The band gap is 5.3 eV for BaZrO3, 2.02 eV for Ba2As2S5, 10.59 eV for BaF2, 3.7 eV for BaTeO3 (P21/m), 3.2 eV for Ba2NiWO6, 2.46 eV for BaZnGeSe4, 2.2 eV for BaCu3GaS4, 3.75 eV for Ba2La2Zn(WO6)2, 3.49 eV for NaBa4Ge3S10Cl and 1.8 eV for BaCeCuS3.